{"formula": "Nb0.997Fe2.003 (P63/mmc, for Fe, 4 K)", "source": "experimental", "ordered moment [μB]": 0.0439}